CrOCl has a band gap of about 2.8 eV.

With a band gap of 4.75 eV, CsCdCl3 is a wide-gap material.

HfNCl has a wider band gap (3.5 eV) than Y2Cl3 (1.14 eV).

Take the band gap of DyOCl to be 5.72 eV.

With a band gap of 2.91 eV, CeScO3 is a semiconductor.

CeCrGe3 has a band gap of 0 eV. It is a metal.

CePd2Al3 is a metal (Eg = 0 eV).

The band gap of Ce2TeO2 is about 2.1 eV.

The band gap of Ce3Al11 is 0 eV, as it is metallic.